{"formula": "CsFeF4 (P4/nmm)", "source": "measured", "unit cell": "a = 7.79 Å, c = 6.55 Å"}
{"formula": "C10H7Cl2NO (P-1, 290 K)", "source": "measured", "unit cell": "11.5 Å³ per atom"}
{"formula": "Ni4B3 (C2/c)", "source": "measured", "unit cell": "a = 6.43 Å, b = 4.88 Å, c = 7.82 Å"}
{"formula": "SrNdFeRuO6 (Pnma, 300 K)", "source": "measured", "unit cell": "c = 5.54 Å"}
{"formula": "UN (Fm-3m)", "source": "measured", "unit cell": "a = 4.88 Å, 14.6 Å³ per atom"}
{"formula": "TiFe2Sn0.98In0.02 (Fm-3m, 87.35% dense, 295 K)", "source": "measured", "unit cell": "a = 6.06 Å"}
{"formula": "Ba2La2Co(TeO6)2 (R-3, powder, 5 K)", "source": "measured", "unit cell": "c = 27.52 Å"}
{"formula": "Ho2Zr2O7 (Fm-3m)", "source": "measured", "unit cell": "a = 5.22 Å"}
{"formula": "YH14C6BrO8 (P21/c, 293 K)", "source": "measured", "unit cell": "10.4 Å³ per atom"}
{"formula": "Co4GeP4H12O22 (P21/c, 173 K)", "source": "measured", "unit cell": "9.1 Å³ per atom"}
{"formula": "Gd(BO2)3 (C2/c, powder, 295 K)", "source": "measured", "unit cell": "b = 8.03 Å"}
{"formula": "TmGa2Pd (Cmcm)", "source": "measured", "unit cell": "a = 4.35 Å, b = 9.98 Å, c = 6.57 Å, 17.9 Å³ per atom"}
{"formula": "BaCr2O7 (C2/c)", "source": "measured", "unit cell": "16.0 Å³ per atom"}
{"formula": "MnFeAlB2 (Cmmm, powder)", "source": "measured", "unit cell": "a = 2.93 Å, b = 11.01 Å, c = 2.9 Å"}
{"formula": "MgP2H16O10 (I41/acd)", "source": "measured", "unit cell": "a = 10.33 Å, c = 20.38 Å, 9.4 Å³ per atom"}
{"formula": "H6C5N2O2 (P-1)", "source": "measured", "unit cell": "9.8 Å³ per atom"}